Experimental results

compound, source, unit cell
RbSO2F (P21/m), experimental, 19.2 Å³ per atom
"Ba4GaB10H7O24 (Cc, 293 K)", experimental, 10.4 Å³ per atom
P (Cmce), experimental, "a = 3.31 Å, b = 10.5 Å, c = 4.38 Å, 19.0 Å³ per atom"
ZrSiTe (P4/nmm), experimental, "a = 3.69 Å, c = 9.5 Å, 21.6 Å³ per atom"
RbVP2O7 (P21/c), experimental, 13.6 Å³ per atom
"ZnH8C2O8 (P3121, 173 K)", experimental, "a = 7.42 Å, c = 12.11 Å, 10.1 Å³ per atom"
BaHBr (P4/nmm), experimental, "a = 4.53 Å, c = 7.39 Å, 25.3 Å³ per atom"
K2OsNCl5 (Pnma), experimental, "a = 13.27 Å, b = 9.85 Å, c = 6.84 Å, 24.8 Å³ per atom"
"YNiGe3 (Cmmm, powder, SmNiGe3-type orthorhombic)", experimental, "a = 4.06 Å, b = 21.53 Å, c = 4.06 Å"
LaMnSi (P4/nmm), experimental, c = 7.39 Å
LiBH4O4 (Pbca), experimental, "a = 7.96 Å, b = 8.55 Å, c = 9.17 Å, 7.8 Å³ per atom"
"Tm3TaO7 (Fm-3m, 295 K)", experimental, a = 5.21 Å